Laboratory data

compound, source, value [fraction of c]
"Y(MnSn)6 (P6/mmm, powder, 295 K): Fractional height z of the Mn kagome layer (6i site, Y at z = 0) in nominal YMn6Sn4Ge2, with Ge on the 2c site; it is 0.24587 in YMn6Sn6, so Ge draws the Mn layers towards the Y layer", lab-measured, 0.23245